Values from experiment

PdTe (P63/mmc, below 10 K, from the heat capacity, on a polycrystal) by measurement -> Sommerfeld coefficient 6.3 mJ/(mol K²)